Table 1. Energy gap of some solids
Material	$E_g$ (eV)
Sb2Os	0.2
Ba2AlSbS5	2.57
YbFe4Sb12	0
CeSb	0
BaFe4Sb12	0
Bi(SbTe2)3	0.17